C8H6Cl2N2 possesses a band gap of around 3.8 eV.

For Cs2SnCl5.77Br0.23, Eg = 4.63 eV.

Another example is Nb3Se5Cl7, with a band gap of about 1.49 eV.

For CePtSi3, the band gap is zero.

CePtSi is metallic, so its band gap is 0 eV.

Take the band gap of cerium fluorosulfide (CeSF) to be around 2.08 eV.

CeNi2Ge2 is metallic, so its band gap is 0 eV.

Ce2Sn5 is a metal, with no band gap.

What is the band gap of CeInCu2? It has none, as it is a metal.

Ce5Rh4 has no band gap: it is a metal.